Table 2. Band gap of some solids
Material	$E_g$ (eV)
Sr0.25Pb1.75GeSe4	1.45
Li0.8Zn0.2Ge1.8Ga0.2N3	3.54
Ru2Ge3 (high-temperature)	0.34
SrNi2Ge2	0
RbTaGeS5	1.92
UIrGe	0